Band gap
- Ba₃Ge₂O₄Te₃: 2.08 eV
- Gd₂SO₂: 4.6 eV
- Cd₃Se₃O₁₀: 4.39 eV
- Li₂Cd₃(SeO₃)₄: 4.88 eV
- molybdic anhydride (MoO₃): 3.0 eV
- Li0.062Ni0.938O: 3.89 eV
- Dy₂Mo₂O₇: 0.17 eV
- InGaZn₉O₁₂: 3.02 eV
- Lu₂SO₂: 4.48 eV
- Cu₃LiSn₂O₆: 2.2 eV